Some typical values of the band gap are 4.0 eV for tantalum(V) oxide, 2.67 eV for PbSbO2Br, 2.2 eV for iron(III) oxide, 3.4 eV for BaZr0.96Fe0.04O3, 5.3 eV for Ba5(BO3)3F and 4.1 eV for BGO.